Laboratory data

composition	longitudinal speed of sound (measured) [km/s]
Ti (P63/mmc, polycrystal, 298 K)	6.004
KBr (Fm-3m, at 298 K)	3.08
CrGeTe3 (R-3, polycrystal)	2.722
H2 (P63/mmc, polycrystal, 4 K)	2.105
Co (P63/mmc, 298 K)	5.827
SiO2 (P3221, from the elastic constants, on a single crystal)	6.02
TiCoSb (F-43m)	5.699
NbN (P63/mmc, ceramic, hexagonal epsilon-NbN, 300 K)	8.77
LuNi0.96Co0.04Sb (F-43m, 295 K)	4.577
MgAl2O4 (Fd-3m)	9.82
Ca(HO)2 (P-3m1)	5.15
TiO2 (P42/mnm)	9.26
ZrCoSb (F-43m, ceramic, half-Heusler)	5.488
Ti3AlC2 (P63/mmc, polycrystal)	8.88
NaCl (Fm-3m, B1 rock salt, 300 K)	4.556
TiB2 (P6/mmm, polycrystal, 293 K)	11.4